Band gap
- lead(II) iodide: 2.32 eV
- Pb2WO5 (C2/m): 3.9 eV
- CsPbBr2.7Cl0.3: 2.36 eV
- lead hexaferrite: 2.3 eV
- Pb3Sb8S15: 1.6 eV
- lead oxymolybdate: 4.25 eV